composition, source, unit cell
"PH10C5N3O4 (P-1, 153 K)", experimental, 9.8 Å³ per atom
"H4CN2O (P-421m, 293 K)", experimental, "a = 5.64 Å, c = 4.7 Å, 9.4 Å³ per atom"
"Ce2BiO2 (I4/mmm, powder)", experimental, c = 13.74 Å
"Li4.3AlS3.3Cl0.7 (P-3m1, powder, disordered hcp-anion structure, Li2FeS2 type)", experimental, "a = 3.93 Å, c = 6.24 Å"
Y3CuSiS7 (P63), experimental, "a = 9.85 Å, c = 5.66 Å"
NdCo4B4 (P42/n), experimental, "a = 7.07 Å, c = 3.82 Å, 10.6 Å³ per atom"
"NaIn(GeO3)2 (C2/c, 293 K)", experimental, "a = 10.22 Å, b = 9.18 Å, c = 5.59 Å"
"CuC6N8H12Cl2 (P21/c, 298 K)", experimental, 10.8 Å³ per atom
"C5H6N4O (P21, 295 K)", experimental, "a = 3.78 Å, b = 10.57 Å, c = 15.04 Å"
"Cd2Os2O7 (Fd-3m, pyrochlore, 295 K)", experimental, a = 10.17 Å
Fe0.4Ni0.6 (Fm-3m), experimental, a = 3.57 Å
Ba3Si5O13 (P21/c), experimental, 15.5 Å³ per atom
"Cu4CoGe2S7 (C2, 296 K)", experimental, c = 8.33 Å
"H5C5SN (P21/c, 173 K)", experimental, 10.8 Å³ per atom
"Ti4Ni2O (Fd-3m, powder)", experimental, a = 11.33 Å
"LiB5H5 (P6422, 7 K)", experimental, "a = 7.01 Å, c = 14.8 Å, 9.5 Å³ per atom"
Hf2CoP (P21/m), experimental, "a = 5.22 Å, b = 3.68 Å, c = 7.07 Å"
Yb2Au (Pnma), experimental, "a = 7.81 Å, b = 4.57 Å, c = 9.41 Å, 28.0 Å³ per atom"
VTeO4 (P21/c), experimental, 13.4 Å³ per atom
"Sr5In2As6 (Pbam, 200 K)", experimental, "a = 12.04 Å, b = 13.94 Å, c = 4.38 Å"
V3Ge (Pm-3n), experimental, "a = 4.78 Å, 13.6 Å³ per atom"
"KYbSe2 (R-3m, 200 K)", experimental, "a = 4.11 Å, c = 22.69 Å"
Zn2NCl (Pna21), experimental, b = 7.39 Å
AuCuPdPt (Fm-3m), experimental, a = 3.88 Å